LaCu5
Band gap: 0 eV

LaPd3
Band gap: 0 eV

LaNi3Cu2
Band gap: 0 eV

LaBrC
Band gap: 0 eV

LaMnO3
Band gap: 1.1 eV

LaN5Si3
Band gap: 4.5 eV